{"formula": "MnPSe3 (R-3, powder, for Mn, 1.5 K)", "source": "experimental", "ordered moment [μB]": 3.6}